Band gap
- Li₂BaSnS₄: 3.07 eV
- K0.8Ti1.73Li0.27O4: 3.79 eV
- Li₂CdGeS₄: 3.15 eV
- Li₃SrMnN₃: 1.11 eV
- LiGaSiS₄: 4.11 eV
- Li₃InP₂: 1.99 eV